The forbidden gap of Li₂HgSnSe₄ is approximately 1.93 eV.

SnSe0.9Te0.1 has a forbidden gap of 0.76 eV.

With a forbidden gap of about 1.92 eV, Cs₂MgSn₃Se₈ is a semiconductor.

$E_g$(K₂Ag₂Sn₂S₆) = 2.43 eV.

What is the forbidden gap of stannous bromide (SnBr₂)? It is about 3.4 eV.

The forbidden gap of Zr₃Sn is 0 eV, as it is metallic.